| Material | Band gap (eV) |
|---|---|
| KLaGeS4 | 3.4 |
| Li2BaGeSe4 | 2.4 |
| Sr2ZnGe2O7 | 4.31 |
| Cu0.645Ga0.615Ge0.38S2 | 2.28 |